Some typical values of the band gap are 1.92 eV for Ba2Hf0.96Zr1.04S6, 3.65 eV for ZrTiO4, 0 eV for Zr3Al3C5 and 3.0 eV for BaZr0.84Fe0.16O3.